Task: give the experimental result for ReB2 (P63/mmc, hexagonal ReB2 type, 295 K).
Answer: elastic constant C33 1023 GPa

Q: What elastic constant C33 has been measured for Mg0.029Hf0.029Al0.942N (P63mc, wurtzite, 300 K)?
A: 353.6 GPa.

Task: give the experimental result for MoPbO4 (I41/a).
Answer: elastic constant C33 95.2 GPa

Task: give the experimental result for CH4N2O (P-421m, 298 K).
Answer: elastic constant C33 51 GPa

Q: What elastic constant C33 has been measured for AlPO4 (P3221)?
A: 85.8 GPa.

Task: give the experimental result for GeO2 (P3221).
Answer: elastic constant C33 118.8 GPa

Task: give the experimental result for UCoAl (P-62m, hexagonal ZrNiAl-type, 200 K).
Answer: elastic constant C33 175 GPa

Q: What elastic constant C33 has been measured for In4Se3 (Pnnm)?
A: 64.3 GPa.

Task: give the experimental result for U (Cmcm, 300 K).
Answer: elastic constant C33 267 GPa

Q: What elastic constant C33 has been measured for SiO2 (P3221, 303 K)?
A: 105.5 GPa.

Q: What elastic constant C33 has been measured for CaCO3 (R-3c)?
A: 85.2 GPa.